Reported measurements

[lab-measured] CaV3O7 (Pnma, 275 K): unit cell = a = 10.437 Å, b = 10.367 Å, c = 5.295 Å, 13.02 Å³ per atom
[lab-measured] Sn0.852In0.1Pd3.048 (Pm-3m): unit cell = a = 3.976 Å
[lab-measured] YCu (Pnma): unit cell = a = 7.094 Å
[lab-measured] Ba14In4Cu2N7 (P2/m, 293 K): unit cell = 29.25 Å³ per atom